Values from experiment

- TiB2 (P6/mmm): Linear rise of electrical resistivity per kelvin of heating (up to 800 K) while held under a pressure of 3.2 GPa (positive: resistivity rises with temperature; uncertainty 5): value (measured) 46 nOhm cm/K